The conduction band of thallium vanadium sulfide (Tl3VS4) lies about 1.8 eV above its valence band.

Going from TlTaS3 to TlErP2Se6, the band gap rises from 0.78 eV to 2.13 eV.

For Tl4CdI6, the band gap is 2.8 eV.

Hg5Tl7 has a band gap of 0 eV. It is a metal.

AuTl is a metallic conductor, and has no band gap.